With a forbidden gap of approximately 2.06 eV, Bi₂Pd(SeO₃)₄ is a semiconductor. Another example is cobalt orthogermanate (Co₂GeO₄), with a forbidden gap of 3.16 eV.